Table 4. Band-gap energy of some solids
Material	Eg (eV)
CuTa₂O₆	2.4
LiIn₂CuSe₄	1.5
Ca₂CuO₃	1.7
CuI	3.0
Ca₂CuO₂Cl₂	2.04
Cu₂ZnGeS₄ (orthorhombic)	2.1